The valence and conduction bands of Ge0.914Sn0.086 are separated by about 0.59 eV. What is the forbidden gap of Cs2SnI0.43Cl5.57? It is 3.32 eV. The conduction band of KSnSb lies 0.54 eV above its valence band. The accepted value for the forbidden gap of samarium dititanate is around 3.5 eV. What is the forbidden gap of samarium(III) telluride? It is 0.7 eV. CuSm3GeS7 is a semiconductor whose forbidden gap is 2.29 eV. The forbidden gap in samarium(II) telluride amounts to 0.63 eV. SmPt2Si2 is a metal, with no forbidden gap. SmHfO2N possesses a forbidden gap of 2.85 eV. For RbSmGeSe4, E_g = 2.2 eV.